Experimental results

Task: give the experimental result for MoAlB (Cmcm, ceramic, layered orthorhombic MoAlB, 298 K).
Answer: standard entropy 53.31 J/(mol K)

Q: What standard entropy has been measured for SnO (P4/nmm, 298.15 K)?
A: 57.2 J/(mol K).

Task: give the experimental result for Cu0.856Zn0.144 (Fm-3m, 298.15 K).
Answer: standard entropy 34.17 J/(mol K)

Q: What standard entropy has been measured for La2Hf2O7 (Fd-3m, 298.15 K)?
A: 246.9 J/(mol K).

Task: give the experimental result for Sr2NiMoO6 (I4/m, 298.15 K).
Answer: standard entropy 231.3 J/(mol K)

Task: give the experimental result for YF3 (Pnma, 298.15 K).
Answer: standard entropy 88.72 J/(mol K)

Q: What standard entropy has been measured for As (R-3m, 298.15 K)?
A: 35.1 J/(mol K).

Task: give the experimental result for Sc (P63/mmc, 298.15 K).
Answer: standard entropy 34.6 J/(mol K)